DyMo6Se8 is a metallic conductor, and has no band gap.

What is the band gap of HfS1.36Se0.64? It is 1.66 eV.

Ag2SnSe3 has a 0.81 eV band gap.

HgEuGeSe4 is a semiconductor. Its band gap is 1.97 eV.